BaGa2SiS6 is characterized by a band gap of 3.75 eV. It takes 1.44 eV to lift an electron across the band gap of Ba3In2O5Cu2S0.5Se1.5. Consider Li2BaGeS4, which has a band gap of about 3.66 eV. Ba2Bi3 is metallic, so its band gap is 0 eV. Barium fluoride is an insulator with a band gap of 10.59 eV. Take the band gap of Ba2As2Se5 to be around 1.45 eV. For Ba3GeO, Eg = 0.58 eV. The valence and conduction bands of BaZr0.96Fe0.04O3 are separated by about 3.4 eV. Ba2Cr4GeSe10 is a semiconductor whose band gap is approximately 0.64 eV. Consider Ba2DySbO6, which has a band gap of approximately 4.52 eV.